NbBe₂ has an energy gap of 0 eV. It is a metal. Eg(beryllium telluride (BeTe)) = 2.8 eV. What is the energy gap of CeBe₁₃? It has none, as it is a metal. Cd0.99Be0.01Te has an energy gap of approximately 1.53 eV.